NaFe(WO4)2
Band gap: 2.3 eV

PbHg3Ti4O12
Band gap: 2.12 eV